Fe₂Mo₃O₈
Band-gap energy: 1.0 eV

Ba₃Ge₂O₄Te₃
Band-gap energy: 2.08 eV